| Crystal | Eg (eV) |
|---|---|
| cysteine (C₃H₇NO₂S) | 4.68 |
| Ba₂Si₅N₈ | 4.43 |